MgGa2Se4 (I-4) is a semiconductor. Its band gap is around 2.96 eV.

Ga0.2In1.8Se3 has a band gap of 1.98 eV.

Eg(GeS0.46Se0.54) = 1.36 eV.

Ag2BaGeSe4 exhibits a band gap of 1.57 eV.

The valence and conduction bands of GaSe are separated by 2.05 eV.

BiSeI exhibits a band gap of 1.32 eV.

Bi2Te2.1Se0.9 is known to have a band gap of approximately 0.33 eV.

How wide is the band gap in LiGaSe2? It's around 3.57 eV.

Ho4O4Se3 is a semiconductor with a band gap of 1.34 eV.

The conduction band of PbSe lies 0.27 eV above its valence band.